compound & method & heat capacity [J/(mol K)] \\
\hline
Na2Ti6O13 (C2/m, powder, 298.15 K) & experiment & 397.3 \\
Ge (Fd-3m, 298.15 K) & experiment & 23.3 \\
C6H4N2O4 (P21/c, 298 K) & experiment & 190 \\
AlI3 (P21/c, 298.15 K) & experiment & 98.72 \\
MnSe (Fm-3m, 298.15 K) & experiment & 51 \\
FeCO3 (R-3c, 298.15 K) & experiment & 82.25 \\
Cu0.5Au0.5 (Fm-3m, 298.15 K) & experiment & 24.66 \\
W (Im-3m, 295 K) & experiment & 24.27 \\